[experimental] Zn(GaO2)2 (Fd-3m, polycrystal): Young's modulus = 227 GPa
[experimental] Ti0.848Hf0.152 (P63/mmc): Young's modulus = 109.5 GPa
[experimental] Mg2Si (Fm-3m): Young's modulus = 110 GPa
[experimental] Ti0.94Ga0.06 (P63/mmc, hcp alpha Ti solid solution): Young's modulus = 121 GPa
[experimental] Nb1.08Mn1.92 (P63/mmc): Young's modulus = 203.4 GPa
[experimental] La0.5Ho2.5NbO7 (C2221, 96.3% dense): Young's modulus = 187 GPa
[experimental] ScAl3 (Pm-3m, 295 K): Young's modulus = 166 GPa
[experimental] Bi2S3 (Pnma): Young's modulus = 41.5 GPa
[experimental] Eu2O3 (C2/m, polycrystal): Young's modulus = 147.7 GPa
[experimental] Gd2O3 (C2/m, powder): Young's modulus = 157 GPa
[experimental] Li (Im-3m, 298 K): Young's modulus = 10.7 GPa
[experimental] UB4 (P4/mbm, polycrystal): Young's modulus = 432.5 GPa
[experimental] Ti (P63/mmc, polycrystal): Young's modulus = 132.4 GPa
[experimental] Ti0.65Al0.35N (Fm-3m): Young's modulus = 421 GPa
[experimental] TiMn2 (P63/mmc): Young's modulus = 217 GPa
[experimental] Yb (Fm-3m): Young's modulus = 23.9 GPa
[experimental] SrCuSb (P63/mmc, polycrystal, 99% dense, 295 K): Young's modulus = 85 GPa
[experimental] Fe3C (Pnma): Young's modulus = 189 GPa
[experimental] NiO (R-3m, 298 K): Young's modulus = 231.9 GPa
[experimental] EuAgSb (P63/mmc, ceramic, hexagonal, Ag site fully occupied): Young's modulus = 75.5 GPa
[experimental] TmZn (Pm-3m, 300 K): Young's modulus = 97 GPa
[experimental] Mg3Bi2 (P-3m1, by resonant ultrasound spectroscopy): Young's modulus = 36 GPa
[experimental] TaSi2 (P6222): Young's modulus = 359 GPa
[experimental] TiNb4CN4 (Fm-3m): Young's modulus = 460 GPa
[experimental] NbN (P63/mmc, ceramic, hexagonal epsilon, 300 K): Young's modulus = 510 GPa
[experimental] MoNbV (Im-3m): Young's modulus = 167.9 GPa
[experimental] CuO (C2/c, polycrystal): Young's modulus = 125 GPa
[experimental] Sm2Zr2O7 (Fd-3m, powder): Young's modulus = 231 GPa
[experimental] Fe4N (Pm-3m, film): Young's modulus = 157 GPa
[experimental] Ti4AlN3 (P63/mmc, polycrystal, 295 K): Young's modulus = 310 GPa
[experimental] Fe13Zn126 (P63/mmc, film): Young's modulus = 110 GPa
[experimental] Cu3Sn (Cmcm, by the pulse-echo method): Young's modulus = 123.2 GPa